Mn₅Si₃
Energy gap: 0 eV

Si0.046Ge0.945Sn0.009
Energy gap: 0.7 eV